| Crystal | Band gap (eV) |
|---|---|
| LiBi₄Nb₃O₁₄ | 3.0 |
| PbBi₂Te₄ | 0.2 |
| NaBiO₃ | 2.6 |
| Cs3Bi1.34Sb0.66Br9 | 2.49 |